{"formula": "Sb2Te3 (R-3m): Mean force constant of the Sb atoms at low temperature with 20% of the Te replaced by Se (Sb2Te2.4Se0.6), uncertainty 5 N/m; pure Sb2Te3 has 72 N/m in the same study", "source": "measured", "value [N/m]": 80}